When TaN (P-6m2, along c, the total, of which electrons carry little, at room temperature, by time-domain thermoreflectance, on a single crystal) is measured, the thermal conductivity is 928 W/(m K).